E_g(Cu1.10Ga1.09Ge0.91S4) = 2.49 eV. What is the band gap of Co2MnGe? It has none, as it is a metal.